| Compound | Eg (eV) |
|---|---|
| K2ZnS2 | 3.9 |
| Zn3Pb3TeP2O14 | 4.9 |